Consider BaHf0.64Zr0.36S3, which has a band gap of 1.96 eV.

Hafnium oxide (HfO2) is known to have a band gap of around 5.8 eV.

What is the band gap of Pd2HfIn? It has none, as it is a metal.

Take the band gap of Hf0.3Ti0.7Se2 to be 0.1 eV.

Hf0.75Nb0.25 has a band gap of 0 eV. It is a metal.

Neodymium hafnium oxide is a wide-gap material with a band gap of 5.0 eV.